The gap is 0 eV for ZrIr₂, 1.0 eV for NaZrCuSe₃, 1.9 eV for ZrIrSb and 0 eV for W₂Zr.